Experimental results

composition & method & value [A^3 per Sb atom per formula unit] \\
\hline
Ag3AsS3 (R3c): Slope dV/dx of the hexagonal cell volume (six formula units) with Sb fraction x in Ag3As(1-x)Sb(x)S3, from a linear fit across the series (positive: the cell expands as Sb replaces As; V = 887.77 A^3 at x = 0) & experiment & 34 \\